Ca2CdP2
Energy gap: 1.98 eV

nickel hexathiohypodiphosphate
Energy gap: 1.6 eV

Na6Pb3(PS4)4
Energy gap: 2.7 eV

YbFe4P12
Energy gap: 0 eV

PRuTi
Energy gap: 0 eV

Al0.25Ga0.25In0.5P
Energy gap: 2.25 eV

protactinium
Energy gap: 0 eV

Pb9As4S15
Energy gap: 1.6 eV

CsPbBr0.6Cl2.4
Energy gap: 2.79 eV

PbHg3Ti4O12
Energy gap: 2.12 eV